Measured properties

PbS (Fm-3m, 770 K): Upper bound on the equilibrium solubility of ZnS in solid rock-salt PbS below 770 K (Zn replacing Pb), in mol% ZnS; a low limit means that dissolving ZnS costs energy | lab-measured | value 0.2 mol% ZnS